The band gap of Mo6S3Br6 is 1.64 eV. With a band gap of 4.97 eV, MgMoO4 is a wide-gap material.